The bandgap is 0 eV for Bi₂K and 3.79 eV for K0.8Ti1.73Li0.27O4.